compound, source, ordered moment [μB]
"EuFe2As2 (I4/mmm, in the orthorhombic phase that it takes on cooling, for Eu)", lab-measured, 6.8